HfV2 has no band gap: it is a metal.

V3N is metallic, so its band gap is 0 eV.

Take the band gap of CaV2O4 to be approximately 0.07 eV.

Lu0.5Nd0.5VO4 is known to have a band gap of 3.65 eV.

The accepted value for the band gap of NaVO3 is approximately 3.1 eV.

TmV2BiO8 possesses a band gap of 2.61 eV.